Rh2Ga9 is a metal, with no forbidden gap. Zn0.5Mg0.5Ga2O4 exhibits a forbidden gap of around 4.75 eV. What is the forbidden gap of Gd4GaSbS9? It is 2.41 eV. It takes 2.31 eV to lift an electron across the forbidden gap of AgAl0.2Ga0.8O2.